YIr₂Si₂ has a bandgap of 0 eV. It is a metal. The bandgap of Ge₁₀Ir₄Y₅ is 0 eV, as it is metallic. LaIr₂Si₂ has a bandgap of 0 eV. It is a metal. IrSi₃As₃ is known to have a bandgap of 1.2 eV.